Reported measurements

Measurements on MgAu3 (Cmcm) yield a unit cell of a = 5.75 Å, b = 19.95 Å, c = 9.44 Å, 16.92 Å³ per atom.